CeMg₂ is metallic, so its bandgap is 0 eV.

For Mg3Sb1.1Bi0.9, the bandgap is around 0.24 eV.